Table 5. Band gap of some solids
Material	$E_g$ (eV)
Rb₄Pb(PSe₄)₂	2.22
PbGeS₃	2.57
Pb0.4Ca0.3Sr0.3MoO4	3.4
PbBi₂Se₄	0.32
SrPbO₃	1.76
Sr1.31Pb0.69GeSe4	1.65